indium sesquioxide (In2O3)
Band-gap energy: 2.8 eV

Ti0.9532V0.0468O2
Band-gap energy: 3.12 eV

C14H14N2O2
Band-gap energy: 2.5 eV

BZO
Band-gap energy: 5.3 eV

samarium orthoniobate
Band-gap energy: 4.95 eV

Li2SrTa2O7
Band-gap energy: 3.9 eV

lithium carbonate
Band-gap energy: 7.5 eV

Rh2O3 (I)
Band-gap energy: 1.4 eV

Ge(SeO3)2
Band-gap energy: 5.27 eV

CsLi0.2W1.8O6
Band-gap energy: 3.5 eV